| Material | Band gap (eV) |
|---|---|
| Bi5O7I | 2.59 |
| C30H38N2O2S2 | 2.52 |